Experiments find that RbCoF3 (Pm-3m) has a static permittivity of 6.32. Experiments find that Pb0.67Cd0.33F2 (Fm-3m) has a static permittivity of 23.